When PbTe (Fm-3m, 298.15 K) is measured, the standard entropy is 110 J/(mol K).

When Ta (Im-3m, 298.15 K) is measured, the standard entropy is 42 J/(mol K).

When KBH4 (Fm-3m, 298.15 K) is measured, the standard entropy is 107 J/(mol K).

Researchers measured MnTe (P63/mmc, powder, 298 K) and found that its standard entropy is 93 J/(mol K).